For SrTiN2, E_g = 1.63 eV.

K2Ti6O13 is a wide-gap material. Its energy gap is 3.5 eV.

Sr0.95Ti0.95Cu0.05O3 is known to have an energy gap of approximately 3.27 eV.

What is the energy gap of Ti5Ge3? It has none, as it is a metal.

The energy gap of V0.3333TiS2 is 0 eV, as it is metallic.

KTiNbO5 exhibits an energy gap of 3.6 eV.

Ti is metallic, so its energy gap is 0 eV.

Take the energy gap of Ti0.997V0.003O2 to be around 3.16 eV.

TiRh3 has an energy gap of 0 eV. It is a metal.

BaTi2O5 is a wide-gap material whose energy gap is around 3.4 eV.